composition, source, unit cell
SiSnPd5 (P4/mmm), measured, "a = 3.95 Å, c = 6.96 Å"
"Gd2O2S (P-3m1, powder)", measured, c = 6.66 Å
"C10H10FeN4O10 (P-1, 298 K)", measured, 10.4 Å³ per atom
"PuI3 (Cmcm, powder)", measured, b = 13.95 Å